UGe3 has a band gap of 0 eV. It is a metal. Cs2SnGeBr6 possesses a band gap of about 1.9 eV. Li2In2GeSe6 is a semiconductor whose band gap is about 2.3 eV. BaGeOS2 has a band gap of 4.43 eV. NaGe3P3 has a 2.06 eV band gap. GeNb2 is a metal (E_g = 0 eV). For Li0.1Zn0.9Ge1.1Ga0.9N3, the band gap is 3.1 eV. Sr(ZnGe)2 is a metal, with no band gap. CeRhGe3 is a metal (E_g = 0 eV). Another example is CsSn0.28Ge0.72Br3, with a band gap of 2.3 eV.